Take the forbidden gap of Sr₂ZnGe₂OS₆ to be 3.3 eV.

Sr₂ZnTeO₆ exhibits a forbidden gap of 4.14 eV.